LaPt2B2C
Band gap: 0 eV

KCdCO3F
Band gap: 5.11 eV